ZrNi2 (Fd-3m, 870 K): Phase stability: the smallest fraction x of Zr replaced by Y at which the cubic Laves phase YxZr1-xNi2 occurs at 870 K (lower end of its homogeneity range, x = 0.12 to 0.20) | measured | value 0.12 Y atoms per formula unit